The band gap is 1.57 eV for Cu2GeS2.4Se0.6, 0.4 eV for BiCuTeO, 2.2 eV for CuPS3, 1.4 eV for CsCu5Se3, 0.22 eV for Hf3Co(CuS4)2 and 3.5 eV for copper aluminum sulfide (CuAlS2).